| Material | Energy gap (eV) |
|---|---|
| CeClO | 3.05 |
| CePtSi | 0 |
| cerium fluorosulfide (CeSF) | 2.08 |
| cerium dialuminide (CeAl2) | 0 |
| bismuth thiochloride | 1.89 |
| TlHgCl3 | 2.74 |